For Ti75Nb25, the bandgap is zero.

Take the bandgap of CsCa2Nb3O10 to be 3.65 eV.

Nb3Ge is a metallic conductor, and has no bandgap.

Ca2Nb2O7 possesses a bandgap of about 4.3 eV.